Table 9. Band gap of some solids
Material	E_g (eV)
La5Cu6.33O4S7	2.0
LaIr5	0
Li2La2Ti3O10	3.64
LaZn	0